The accepted value for the energy gap of LaPdBi is approximately 0.05 eV.

For La3Pd4Ge4, the energy gap is zero.

ErPdSb's energy gap is 0.28 eV.

Pd5Te is a metal ($E_g$ = 0 eV).